formula, source, value [THz]
"FeBr2 (P-3m1): Exchange constant 2J' coupling an Fe spin to the adjacent Fe layer along c, as a frequency (energy/h), from measured spin waves described by an effective S = 1 Hamiltonian; negative favours antiparallel layers (uncertainty 0.005 THz)", experimental, -0.06
"GaSe (R3m): Frequency of the rigid-layer (interlayer shear) E'(2) phonon in ε-polytype GaSe with 0.01 mass% Te (about 0.01% of the Se replaced), against 0.584 THz undoped", experimental, 0.586